Bandgap
- Li3InP2: 1.99 eV
- Rb2InP2S7: 3.23 eV
- LiCdP: 1.3 eV
- Pb2P2S6: 2.57 eV